SrPd2As2
Band gap: 0 eV

SrPdGe3
Band gap: 0 eV

SrSn0.8Al0.2O3
Band gap: 4.0 eV

SrCdGeSe4
Band gap: 1.9 eV

SrNi2Ge2
Band gap: 0 eV

Na2SrSnS4
Band gap: 3.12 eV